Band gap
- BaZr0.999Bi0.001O3: 4.9 eV
- Ba0.6Sr0.4TiO3: 3.1 eV
- Ba2GdInSe5: 2.24 eV
- Ba3Sn0.87Bi2.13Se8: 0.79 eV